It takes approximately 4.91 eV to lift an electron across the energy gap of RbH.

Consider Rb3Sb2Br9, which has an energy gap of about 2.48 eV.

Another example is RbTaGeS5, with an energy gap of 1.92 eV.

The accepted value for the energy gap of Rb2Ba(MoO4)2 is approximately 4.4 eV.

The valence and conduction bands of Rb2PtI6 are separated by 1.33 eV.

The energy gap of RbSn2Br5 is approximately 3.08 eV.

It takes approximately 3.54 eV to lift an electron across the energy gap of Rb3Ti3P5O20.

The conduction band of RbGaGeS4 lies 3.26 eV above its valence band.

RbCl is characterized by an energy gap of approximately 8.29 eV.

Rb2Cd(SeO3)2 is characterized by an energy gap of 4.75 eV.